Gd is a metallic conductor, and has no forbidden gap. GdNbO4's forbidden gap is 4.93 eV.